BaGa2SnSe6 is a semiconductor whose band gap is around 1.95 eV. Barium aluminum oxide (BaAl2O4) is characterized by a band gap of around 5.8 eV. BaPS3 is characterized by a band gap of about 4.3 eV. The conduction band of BaPd(SeO3)2 lies 2.15 eV above its valence band. Ba3Si6O12N2 has a 5.25 eV band gap. BaCeCuS3 (Eg = 1.8 eV) is a semiconductor.